The bandgap is 2.0 eV for LaS3Y, 4.7 eV for yttrium oxysulphide, 1.5 eV for yttrium(III) nitride, 0 eV for YRuB2, 0 eV for YZn, 2.06 eV for Y4GaSbS9, 3.18 eV for AgYSiS4, 0 eV for Y5Ge3, 0.6 eV for YCuTe2 and 0 eV for Y2O2Bi.